The band gap is 0 eV for Ta3Pd3Te14 and 0 eV for cobalt ditelluride.